| Compound | E_g (eV) |
|---|---|
| samarium oxychloride | 4.74 |
| K3Sm(AsS4)2 | 2.2 |
| samarium(III) telluride | 0.7 |
| CuSm3GeS7 | 2.29 |
| CsCdSmSe3 | 2.47 |
| Sm4Se3O4 | 1.9 |